Consider Bi₅O₇I, which has a band gap of 2.59 eV.

The conduction band of Na₂Nb₄O₁₁ lies 3.6 eV above its valence band.

How wide is the band gap in LiFeP₂O₇? It's 2.58 eV.

V₂PbO₆ has a band gap of 2.6 eV.